Some typical values of the band gap are 3.7 eV for BT4, 3.02 eV for Sr0.95La0.05TiO3, 0 eV for Ti₃Sb and 0 eV for TiCo.